Laboratory data

ErNi2Ge2 (I4/mmm, of the Er moments, on a single crystal, for Er) by measurement -> magnetic order antiferromagnetic
CuSb2U (P4/nmm) by measurement -> magnetic order ferromagnetic
Co2MnAl (Fm-3m, at 2 K, by SQUID magnetometry, on a single crystal) by measurement -> magnetic order ferromagnetic
LuMnSi (Pnma, in a spiral pattern, at 2 K, by neutron diffraction) by measurement -> magnetic order antiferromagnetic
RuSiU (Pnma, by magnetic and heat-capacity measurements) by measurement -> magnetic order none
Al8Fe4Yb (I4/mmm, of the Fe moments, at low temperature, for Fe) by measurement -> magnetic order antiferromagnetic
UGa5Ir (P4/mmm) by measurement -> magnetic order none
MnPS3 (C2/m, monoclinic layered) by measurement -> magnetic order antiferromagnetic